Table 5. Energy gap of some solids
Material	$E_g$ (eV)
SrGeOS2	3.9
Sr0.97La0.03TiO3	3.12
Sr1.3Pb0.7GeSe4	1.65
Ba0.35Sr0.65Si2	1.15